$E_g$(AgLa3GeS7) = 2.5 eV.

The accepted value for the band gap of BaGe7P12 is approximately 1.6 eV.

The band gap of Sr1.31Pb0.69GeSe4 is about 1.65 eV.

Germanium(II) sulfide (GeS) ($E_g$ = 1.65 eV) is a semiconductor.

Pb0.91Ge0.09Se is characterized by a band gap of 0.28 eV.

The accepted value for the band gap of SrGeO3 (Pm-3m) is around 2.7 eV.

Cobalt monogermanide (CoGe) has a band gap of 0 eV. It is a metal.

The band gap of Co2MnGe is 0 eV, as it is metallic.

Going from EuIr4In2Ge4 to CuGe2P3, the band gap rises from 0.26 eV to 0.9 eV.